| Compound | Eg (eV) |
|---|---|
| Ca₃Ir₄Ge₁₃ | 0 |
| Ca₃V₂O₈ | 3.55 |
| Ca₂Os₂O₇ | 0.24 |
| Ca₂GdSbO₆ | 4.7 |
| CaMg₂AlN₃ | 3.54 |
| CaGe₃ | 0 |